The band gap is 0 eV for Ni3Se4 and 0 eV for TmNi2B2C.